| Crystal | Band gap (eV) |
|---|---|
| LaRh2As2 | 0 |
| Rh2Sr | 0 |
| RhSe3 | 0.7 |
| B2LaRh3 | 0 |
| dirhodium phosphide (Rh2P) | 0 |
| RhMo | 0 |
| zinc rhodate | 2.2 |
| Rh2O3 (I) | 1.4 |
| Ge10Lu5Rh4 | 0 |
| LaRhSi2 | 0 |